Band gap
- GeS0.79Se0.21: 1.49 eV
- Ag2GeS3: 1.98 eV
- PdSSe: 0.65 eV
- Cu2CdSiS4: 2.45 eV
- Tl3TaS4: 2.6 eV
- Ir6In32S21: 1.48 eV